Reported measurements

Te2Pd (P-3m1): Superconducting transition temperature at its maximum, under about 0.91 GPa of hydrostatic pressure, up from 1.64 K at ambient pressure; it then falls to 1.27 K at 2.5 GPa by measurement -> value 1.91 K
SrAl4 (I4/mmm): Charge-density-wave ordering temperature of SrAl4 with a nominal 1% of Sr replaced by Ba, 5 K lower than the 244 K of the undoped crystal grown from the same Sr by measurement -> value 239 K
Nb (Im-3m, polycrystal): Melting temperature under a pressure of 50 GPa (2750 K at ambient pressure), approximate, from the temperature plateau on laser heating that follows the loss of the Bragg peaks by measurement -> value 3650 K
BaTiO3 (R3m): Temperature at which rhombohedral ferroelectric order gives way to orthorhombic ferroelectric order on heating when 5% of the Ba is replaced by Pb (Ba0.95Pb0.05TiO3). Pb-free BaTiO3 in the same study transforms at 206 K, so Pb lowers the transition by about 40 K by measurement -> value 165 K
Nb4GaS8 (F-43m, powder): Superconducting transition temperature (from the resistance drop) at 10.0 GPa, the lowest pressure at which this ambient-pressure Mott insulator superconducts by measurement -> value 2.1 K
FeCO3 (R-3c): Néel temperature of FeCO3, below which the Fe spins order antiferromagnetically (uncertainty 0.3 K) by measurement -> value 38.3 K
Fe5SiB2 (I4/mcm, polycrystal): Ferromagnetic Curie temperature of the isostructural end member Mn5SiB2 (Mn in place of all the Fe in Fe5SiB2) by measurement -> value 406 K
Mn5Si3 (P63/mcm, polycrystal): Temperature of the lower transition, between two antiferromagnetic phases, in Mn4FeSi3, with 20% of Mn replaced by Fe (62 K without Fe) by measurement -> value 51 K
NbSe2 (P-6m2, film, 1 layer): Superconducting ordering temperature of monolayer NbSe2 with S replacing Se at x = 0.49 in NbSe2-xSx (about a quarter of the Se sites), taken where the tunnelling coherence peaks vanish. It is the maximum against S content, up from about 0.9 K (from a gap fit) in the undoped monolayer grown the same way; more S lowers it again by measurement -> value 2.9 K
Cu3AsSe4 (I-42m): Temperature above which the tetragonal (I-42m), cation-ordered form of Cu3AsSe4 turns into its cubic high-temperature form (taken as the disordering of Cu and As on their shared sites; the source calls it only a polymorphic transition) by measurement -> value 715 K
FeCu2SnSe4 (I-42m): Curie–Weiss temperature θ (negative means net antiferromagnetic exchange) of Cu2FeSnSe4 with no Fe replaced by Mn (x = 0); it is −25 K with all Fe replaced by Mn by measurement -> value -200 K
MnCo2Ge (Fm-3m, polycrystal): Ferromagnetic Curie temperature of Co2MnGe with no Fe, the reference for the (Co2-xFex)MnGe series (x = 0) by measurement -> value 905 K
EuO (Fm-3m, film, 1.5 nm): Ferromagnetic Curie temperature of a 1.5 nm (001) EuO film under +1.0% mean biaxial tensile strain, lowered from 56 K in an unstrained film of the same thickness by measurement -> value 53 K
Hf (P63/mmc): Temperature of the structural transition of Hf from hcp (stable below) to bcc (stable above) at ambient pressure, where the two Gibbs energies are equal (uncertainty 50 K) by measurement -> value 2054 K
Sr2LiCoN2 (P42/mnm): Weiss temperature from a Curie-Weiss fit above about 75 K, with the field perpendicular to c (positive means net ferromagnetic coupling between the Co moments) by measurement -> value 46 K
SnTe (Fm-3m, 6-layer polytype, film, 0.63 nm): Ferroelectric ordering temperature (in-plane polarisation) of a (001) SnTe film one unit cell (0.63 nm) thick, raised from about 100 K in the bulk crystal by measurement -> value 270 K
Sm2MnNiO6 (P21/c, film): Ferromagnetic Curie temperature of a film with 5% Ni/Mn antisite disorder (Ni and Mn swapped; share of Ni-Ni neighbours by EXAFS, 50% being random); the best-ordered reference, falling to 140.1 K at 19% and 128.5 K at 47% by measurement -> value 150.1 K
Na2Mn3Cl8 (R-3m): Temperature of the upper of two low-temperature heat-capacity peaks, marking the onset of magnetic order (kind of order not determined in this work; later neutron diffraction found it incommensurate antiferromagnetic) by measurement -> value 1.4 K
Ce(CuGe)2 (I4/mmm): Néel temperature (antiferromagnetic order) of CeCu2Ge2 with 50% of the Ge replaced by Si, down from 4.35 K without Si by measurement -> value 3.55 K
In2Se3 (P61): Temperature to which alloying with Ga2Se3 raises the transition of gamma-In2Se3 into the high-temperature In2Se3 form, from 1005 K without Ga (invariant temperature of the Ga2Se3-In2Se3 phase diagram; Ga on In sites stabilises the gamma phase) by measurement -> value 1125 K
Fe5Si3 (P63/mcm, polycrystal): Ferromagnetic Curie temperature of Fe5Si3 with 20% of its Fe replaced by Mn (about 370 K without Mn) by measurement -> value 309.6 K
TePb (Fm-3m, film): Ferroelectric ordering temperature (cubic to rhombohedral on cooling) of PbTe with 6% of the Pb replaced by Ge; pure PbTe stays cubic by measurement -> value 160 K
Mn2AlB2 (Cmmm): Néel temperature: antiferromagnetic order, with spins along b, sets in on cooling below this temperature by measurement -> value 315 K
MnSi (P213, powder): Helimagnetic ordering temperature of MnSi with about 15% of the Si replaced by Ge, from zero-field neutron diffraction; raised from 29.5 K in pure MnSi by measurement -> value 42.6 K
Fe3Se4 (C2/m, powder): Curie temperature of Fe3Se4, below which the paramagnet orders ferrimagnetically (Fe moments antiparallel between neighbouring Fe planes), for a sample annealed at high temperature by measurement -> value 330 K
MnPt3 (Pm-3m): Curie temperature of stoichiometric chemically ordered MnPt3: ferromagnetic (Mn spins parallel) below this temperature by measurement -> value 380 K
Mn2Sb (P4/nmm, powder): Curie temperature of undoped Mn2Sb: paramagnetic above, ferrimagnetic below, with unequal Mn(I) and Mn(II) moments antiparallel by measurement -> value 538 K
MnCu2GeS4 (Pmn21, polycrystal): Néel temperature (antiferromagnetic order) of Cu2MnSiS4, with all Ge replaced by Si (x = 1) by measurement -> value 8 K
Cr (Im-3m): Néel temperature (commensurate antiferromagnetic order) of Cr with 12.2 at.% Fe, lowered from 311 K in pure Cr by measurement -> value 115 K
SbSI (Pnma): Approximate ferroelectric Curie temperature of SbSI, below which paraelectric Pnma turns into polar Pna21 by measurement -> value 300 K
Mn3Pt (Pm-3m, powder): Temperature of the first-order transition, on heating, from the triangular (120°) antiferromagnetic ground state to a collinear antiferromagnetic order with a doubled magnetic cell (±10 K) by measurement -> value 365 K
LaCrO3 (Pnma, powder): Néel temperature of orthorhombic LaCrO3 at ambient pressure, below which the Cr spins take G-type antiferromagnetic order (each antiparallel to its six neighbours) by measurement -> value 298 K